Reported measurements

Ti0.85Hf0.15N (Fm-3m, film) by measurement -> Young's modulus 504 GPa
Ta0.54Fe0.30Al0.16 (R-3m) by measurement -> Young's modulus 270 GPa
Ni (Fm-3m) by measurement -> Young's modulus 218 GPa
ZrFe2 (Fd-3m, polycrystal) by measurement -> Young's modulus 186 GPa
VC (Fm-3m, polycrystal, 300 K) by measurement -> Young's modulus 465 GPa
Ti0.35V0.65C (Fm-3m) by measurement -> Young's modulus 460 GPa
Ti2V8C9N (Fm-3m) by measurement -> Young's modulus 440 GPa
Ti0.34W0.66C (Fm-3m) by measurement -> Young's modulus 516 GPa
Al1.08Pt2.92 (Pm-3m, 300 K) by measurement -> Young's modulus 250 GPa
FeSi (P213, polycrystal, 273 K) by measurement -> Young's modulus 312 GPa
Ti2.08Ni2Sn0.92 (P42/mnm) by measurement -> Young's modulus 209 GPa
SrF2 (Fm-3m) by measurement -> Young's modulus 90 GPa
Zr0.775Nb0.225C (Fm-3m) by measurement -> Young's modulus 436 GPa
Co2MoB4 (Immm) by measurement -> Young's modulus 420 GPa
Ba0.92Ni4Sb6.7Sn5.3 (Im-3, 99% dense, 295 K) by measurement -> Young's modulus 115.8 GPa
Nb2O5 (Pbam, film) by measurement -> Young's modulus 157 GPa
Fe (Im-3m) by measurement -> Young's modulus 211.9 GPa
Ta0.7Zr0.3C (Fm-3m) by measurement -> Young's modulus 451 GPa
ZnTiNi2Sb2 (F-43m) by measurement -> Young's modulus 121 GPa
Ti0.938Sn0.022Mo0.040 (Cmcm, orthorhombic alpha'' martensite, 300 K) by measurement -> Young's modulus 80 GPa
ZrAl3 (I4/mmm, 295 K) by measurement -> Young's modulus 200 GPa
Ti2AlC (P63/mmc, polycrystal) by measurement -> Young's modulus 277 GPa
TiSi2 (Fddd, polycrystal) by measurement -> Young's modulus 244 GPa
Sm (R-3m) by measurement -> Young's modulus 49.7 GPa